The band gap is 3.9 eV in La2TiZnO6, against 3.44 eV in zinc orthotitanate (Zn2TiO4).

NH4Zn2BO3Cl2 ($E_g$ = 6.53 eV) is an insulator.

Zn2BHO4 is an insulator with a band gap of approximately 5.33 eV.

For Cs2ZnGe3S8, the band gap is about 3.32 eV.

Zn0.76Ga0.24N0.24O0.76 possesses a band gap of around 2.83 eV.

Take the band gap of Zn0.05Cd0.95S to be around 2.48 eV.

Consider zinc metatitanate, which has a band gap of around 3.1 eV.

Ba2ZnS3 possesses a band gap of 3.18 eV.

What is the band gap of MgZn? It has none, as it is a metal.